Cu0.68Ag0.3InTe2 is a semiconductor with a forbidden gap of around 0.9 eV. Europium telluride is a semiconductor whose forbidden gap is about 2.0 eV. Pb0.975Na0.025Se0.5S0.25Te0.25 is known to have a forbidden gap of about 0.28 eV. Ba3Ge2O4Te3 has a forbidden gap of 2.08 eV. $E_g$(bismuth telluride chloride (BiTeCl)) = 0.7 eV. Silver telluride has a 0.06 eV forbidden gap. How wide is the forbidden gap in Ge8Sb2Te11? It's around 0.58 eV. The forbidden gap of Cd0.908Zn0.092Te is about 1.56 eV. CsZnGdTe3 has a forbidden gap of 2.12 eV. Silver bismuth telluride (AgBiTe2) has a 0.3 eV forbidden gap.